Ag₈GeS₆
Band gap: 1.39 eV

CuLa₃GeS₇
Band gap: 2.57 eV

Cu2.07Zn1.06Ge0.86Si0.10Se4
Band gap: 1.36 eV

GeIrZr
Band gap: 0 eV

TlInGe₂Se₆
Band gap: 2.38 eV

Li₂MgGeO₄
Band gap: 5.47 eV

Ge₃₀P₁₆Te₈
Band gap: 0.62 eV

RuGe
Band gap: 0.15 eV

TaGe0.5Si1.5
Band gap: 0 eV

AgLa₃GeS₇
Band gap: 2.5 eV